LaI₃
Bandgap: 3.3 eV

AgLaSiS₄ (P21/c)
Bandgap: 3.33 eV

Na₂La₂Ti₃O₁₀
Bandgap: 3.5 eV

Ir₃La
Bandgap: 0 eV

LaH₂
Bandgap: 0 eV

Ge₅Ir₃La₂
Bandgap: 0 eV